Measured properties

## CsAu3Se2 (P-3m1)
Measured results
unit cell: a = 6.281 Å

## C12H8N (P21/c, 113 K)
Measured results
unit cell: 9.37 Å³ per atom

## C4H4N3Cl (Cmce, 293 K)
Measured results
unit cell: a = 7.638 Å, b = 8.224 Å, c = 17.1 Å, 11.19 Å³ per atom

## NaCaCo2F7 (Fd-3m, 293 K)
Measured results
unit cell: a = 10.419 Å

## CdInBr3 (Pnma)
Measured results
unit cell: c = 15.455 Å

## SnS0.089Se0.911 (Pnma)
Measured results
unit cell: a = 11.492 Å, b = 4.151 Å, c = 4.433 Å

## Nb2CuO6 (P21/c)
Measured results
unit cell: 11.35 Å³ per atom

## Ba2Si3Ag (Fddd)
Measured results
unit cell: a = 8.613 Å, b = 14.927 Å, c = 19.639 Å, 26.30 Å³ per atom

## Na0.9Li0.1La0.95Eu0.05MgWO6 (C2/m)
Measured results
unit cell: a = 7.818 Å, b = 7.822 Å, c = 7.894 Å

## LaS2 (Pnma)
Measured results
unit cell: a = 8.131 Å, b = 16.34 Å, c = 4.142 Å, 22.93 Å³ per atom

## MgSiN2 (Pna21, powder, 300 K)
Measured results
unit cell: a = 5.272 Å, b = 6.473 Å, c = 4.986 Å

## GdCo5 (P6/mmm)
Measured results
unit cell: a = 4.975 Å, c = 3.974 Å

## C9H3Co2FO6 (C2/c, 150 K)
Measured results
unit cell: 11.00 Å³ per atom

## CuAlBr4 (P-42c)
Measured results
unit cell: a = 5.732 Å, c = 10.605 Å

## Y2C3 (I-43d, polycrystal)
Measured results
unit cell: a = 8.226 Å

## C6H5N (Pc, 223 K)
Measured results
unit cell: 10.05 Å³ per atom